The energy gap is 1.5 eV for Ti(SnO2)2, 4.16 eV for SrSnO3, 1.04 eV for K2Cu2Sn2Se6, 0 eV for CeRhSn, 0.9 eV for Cu2HgSnS4, 0.64 eV for SnSe0.7Te0.3, 1.1 eV for Sn2S3, 2.2 eV for SnS2, 4.63 eV for Cs2SnCl5.77Br0.23 and 2.58 eV for C16H22Br6F2N2Sn.